LaS0.513Se0.487F is a semiconductor whose band gap is approximately 2.35 eV. The conduction band of Pb0.91Ge0.09Se lies 0.28 eV above its valence band. CsZnYSe₃ (Eg = 2.41 eV) is a semiconductor. Another example is In₄SnSe₄, with a band gap of around 1.6 eV. For Tl₂SnHgSe₄, Eg = 1.26 eV. Titanium(IV) selenide (TiSe₂) has a band gap of approximately 0.08 eV.